NaSb₃F₁₀ ($E_g$ = 5.0 eV) is a wide-gap material.

RbHgSbSe₃ has an energy gap of about 1.75 eV.

Take the energy gap of Cs3Sb0.96Bi1.04Cl9 to be approximately 2.83 eV.

NaSbS₂ is a semiconductor. Its energy gap is 1.73 eV.

The energy gap of NaSb (0.82 eV) is narrower than that of AlSb (1.6 eV).

What is the energy gap of RhAsSb? It is approximately 0.4 eV.

The conduction band of KSbS₂ lies 1.67 eV above its valence band.

The energy gap of FeNiSb₆ is 0.16 eV.

K₃Sb (α) is a semiconductor. Its energy gap is approximately 1.1 eV.